AuCN (P6mm, powder, 10 K) by measurement -> unit cell a = 3.343 Å
FeH12C2S2O12F6 (C2/m, 298 K) by measurement -> unit cell 11.77 Å³ per atom
C6H3FNO (P-1, 293 K) by measurement -> unit cell 10.90 Å³ per atom
C5HOS4Cl5 (P21/c, 293 K) by measurement -> unit cell 18.94 Å³ per atom
C2H5O2N11 (P21/c, 173 K) by measurement -> unit cell 9.98 Å³ per atom
Na2CaP2O7 (P-1, 293 K) by measurement -> unit cell 12.85 Å³ per atom
C7H5BrO3 (P-1, 120 K) by measurement -> unit cell 11.36 Å³ per atom
KH3CSO4 (P21/c, 130 K) by measurement -> unit cell 11.65 Å³ per atom